Experimental results

compound, source, value [eV]
"ZnO (P63mc, surface, (10-10) face, wurtzite, 300 K): change of ionisation energy on H adsorption relative to clean surface", lab-measured, -0.1
"ZrS2 (P-3m1, 1T, 300 K): XL transition (tentatively L point), bowing in the variable x/2", lab-measured, 0.36
"CdO (Fm-3m, film, 295 K): Bowing parameter b of the direct optical gap of rocksalt Cd1-xMgxO, fitted for x = 0 to 0.55 as Eg = (1-x)(2.3 eV) + x(6 eV) - b x(1-x); the gap rises with Mg, and positive b puts it below the straight line", lab-measured, 2.94
"MgO (Fm-3m): Thermal ionisation energy of the substitutional Li acceptor ([Li]0 centre) in MgO, as a level above the valence-band top, from the activation energy of hole conduction at 250-673 K (about 0.04 at.% Li; uncertainty 0.01 eV; independent of the [Li]0 concentration)", lab-measured, 0.7
"Al2O3 (R-3c): Peak photon energy of the optical absorption band inside the gap of corundum tentatively ascribed, from annealing kinetics alone, to the neutral oxygen interstitial, at room temperature", lab-measured, 6.5
"Sr4Cl6O (P63mc): Photon energy of the blue emission band of Pb2+ dopant ions in Sr4OCl6, classed by the source as charge-transfer luminescence; an absolute emission energy, not a shift; Pb amount not stated", lab-measured, 2.88
"AlN (P63mc): Approximate activation energy for migration of trace interstitial Li+ in AlN, by which it reaches Al vacancies and becomes substitutional on the Al site, derived from the measured site-change temperature of about 427 degC. It is a migration barrier, not the formation energy of Li on the Al site", lab-measured, 1.7
"TeO2 (P41212): Low-energy limit of the broad sub-gap optical absorption band (spanning 2.5 to 3.5 eV, just below the absorption edge) attributed to O vacancies in electron-irradiated paratellurite; a photon energy, not a shift of the band gap", lab-measured, 2.5
"GaN (P63mc): Depth below the conduction-band minimum of GaN of the E3 electron trap, assigned to Fe on the Ga site because its density follows the Fe content over (0.4-12)e15 per cm3", lab-measured, 0.58
"NaBr (Fm-3m): Photon energy at the low-energy (near-infrared) threshold of the F' absorption band in NaBr, the onset of sub-gap absorption by a Br vacancy that holds two electrons (net charge -1; not the neutral one-electron F centre)", lab-measured, 1.55
"Sb2S3 (Pnma, polycrystal, 3 K): Energy of the near-band-edge photoluminescence at 3 K once Se has replaced all the S in Sb2S3, down from 1.728 eV at the sulfide end of the series (the emission is excitonic at the Se-rich end and from donor-acceptor pairs at the S-rich end)", lab-measured, 1.309
"Hf (P63/mmc, polycrystal): Activation energy for diffusion of interstitial hydrogen (and deuterium) in hcp α-Hf, from diffusivities measured at 873-1873 K (±0.02 eV; positive is the barrier to migration, averaged over directions in a polycrystal)", lab-measured, 0.46
"AlCuSe2 (I-42d, film, 8 K): Photon energy at 8 K of the below-gap donor-acceptor pair luminescence that appears on lightly doping CuAlSe2 with Zn (not the band gap)", lab-measured, 2.51
InP (F-43m): Depth of the Au-related donor level below the conduction band minimum in gold-diffused InP; positive means inside the gap (lattice site of Au not stated), lab-measured, 0.55
"InSe (R3m, 10 K): Photon energy (about 1.28 eV) at 10 K of the emission from excitons bound to vacancies made in a bulk-like InSe flake by Ar plasma, below the free exciton at about 1.31 eV. The peak grows with plasma time; the authors take the vacancies to be Se vacancies, without identifying them directly", lab-measured, 1.28
"CeO2 (Fm-3m, film, (111) face, 10 K): Gap from the O 2p valence-band onset to the Ce 5d conduction-band onset at the bare (111) surface of a stoichiometric CeO2 film five O-Ce-O trilayers thick, close to the bulk value; the empty Ce 4f band lies inside it, so this is not the smaller O 2p to Ce 4f gap", lab-measured, 6
"ZnGeP2 (I-42d): Hole binding energy (acceptor level above the valence band maximum) of the native acceptor attributed to the Zn vacancy in ZnGeP2, from infrared absorption spectra; lower end of the quoted experimental range 0.6-0.7 eV", lab-measured, 0.6
"SrTiO3 (Pm-3m, nanostructure): Onset of optical absorption from the occupied Cr3+ 3d dopant level to the Ti 3d conduction band in SrTiO3 with about 2% Cr on the Ti site (the host's edge stays at 3.2 eV)", lab-measured, 2.3
"CaMoO4 (I41/a): Band gap of scheelite CaMoO4 compressed by a quasi-hydrostatic pressure of 13.9 GPa (not biaxial strain), down from 4.50 eV at ambient pressure; each value is uncertain by 0.05 eV", lab-measured, 4.42
"WSeS (P3m1, film, 1 layer): Photon energy, at room temperature, of the photoluminescence from excitons bound to single sulfur vacancies in a Janus WSSe monolayer. It lies below the free neutral exciton, which the source puts at 1.84 eV. The peak is a fitted component of a broad defect band, assigned to the S vacancy by comparison with DFT levels", lab-measured, 1.68
"InSb (F-43m): Activation energy of Sb self-diffusion in InSb at 400-500 °C, read by the authors as the sum of the Sb vacancy's formation and migration enthalpies (not the formation enthalpy alone)", lab-measured, 1.91
"PbSe (Fm-3m): Approximate energy of the empty indium impurity level in PbSe above the conduction-band bottom (positive means inside the conduction band) at 0.6 at.% In, as the 0.15 eV threshold of band-to-impurity absorption plus the 0.1 eV Fermi energy", lab-measured, 0.25
"Si (Fd-3m): Depth below the conduction band edge of a DLTS level in N-doped silicon, tentatively assigned to the single acceptor (0/-) level of dilute off-centre substitutional N (positive means inside the gap; it may instead belong to another N-related defect)", lab-measured, 0.64
"InCuSe2 (I-42d): Band-gap bowing parameter b for Ga replacing In in CuIn1-xGaxSe2, the x^2 coefficient of the fit Eg = 1.03536 + 0.48768 x + b x^2 eV over x = 0 to 1; the gap rises with Ga, and positive b means it lies below the straight line between the end members", lab-measured, 0.12946